Another example is Tl2Ge2Se5, with a band gap of approximately 2.0 eV. LaGe2 is a metal, with no band gap. Na2ZnGe2S6 possesses a band gap of around 3.25 eV. Si0.096Ge0.882Sn0.022 exhibits a band gap of 0.74 eV. Li2Mg2Ge2S6 possesses a band gap of 3.18 eV. The band gap in GeS2 amounts to 3.4 eV. BeGeN2 is known to have a band gap of around 4.9 eV. Cu2GeS3 has a wider band gap (1.59 eV) than Ge(BiTe2)2 (0.2 eV). LuGe2 has a band gap of 0 eV. It is a metal.